Table 7. Bandgap of some solids
Material	E_g (eV)
elemental lead	0
ZnGa₆Pb₅S₁₅	2.32